With an energy gap of 2.1 eV, ZnSc2S4 is a semiconductor. Going from TlInS2 to Li2ZnGeS4, the energy gap rises from 2.2 eV to 4.07 eV. La2S3 has a wider energy gap (2.8 eV) than Hg7InS6Cl5 (2.54 eV). For KZrCuS3, $E_g$ = 1.4 eV. $E_g$(Cu3PS3Se) = 2.06 eV. PbGa4S7 exhibits an energy gap of about 3.08 eV. The energy gap in CaFeOS amounts to 1.43 eV. Ba3FeS4Cl has an energy gap of approximately 1.65 eV.